| Material | Bandgap (eV) |
|---|---|
| PbVO2(SeO3)F | 2.69 |
| YFeO3 | 2.6 |
| SrGeOS2 | 3.9 |
| BaCoSO | 1.3 |
| ScVO4 | 3.49 |
| Mg0.27Zn0.73O | 3.92 |
| SrNbO2N | 1.8 |
| CoTiO3 | 2.25 |
| SmOCl | 4.74 |
| Pb2Pd(SeO3)2Cl2 | 1.96 |